How wide is the band gap in PrZnAsO? It's 1.9 eV. LiNb0.3Ta0.7O3 exhibits a band gap of 4.09 eV.